Reported measurements

- Nd2Zr2O7 (Fd-3m, powder, pyrochlore, 290 K): unit cell (experimental) a = 10.67 Å
- Cs2LiVO4 (Cmc21): unit cell (experimental) a = 6.11 Å, b = 12.23 Å, c = 8.15 Å, 19.0 Å³ per atom
- Ba2GdPaO6 (Fm-3m, powder): unit cell (experimental) a = 8.77 Å
- Ag3AsS3 (R3c, 300 K): unit cell (experimental) a = 10.82 Å, c = 8.7 Å, 21.0 Å³ per atom